Consider RbGaGeS₄, which has a bandgap of around 3.26 eV. The bandgap in Rb₂SnBr₃Cl₃ amounts to 3.14 eV.